Values from experiment

## SmMn2Ge2 (I4/mmm, powder, tetragonal ThCr2Si2-type, 300 K)
Measured results
unit cell: a = 4.062 Å, c = 10.889 Å